Reported measurements

formula, source, value [at.% Mg]
"Al4C3 (R-3m): Amount of Mg that Al4C3 takes into solid solution, as a share of all atoms, in crystals formed when Al2MgC2 decomposes at 1290 °C beside graphite and Mg-rich liquid (a measured dissolved content, not an energy)", experimental, 5